Some typical values of the band gap are 1.4 eV for C26H16, 4.68 eV for C3H7NO2S, 0 eV for V8C7 and 4.15 eV for CsPbCO3F.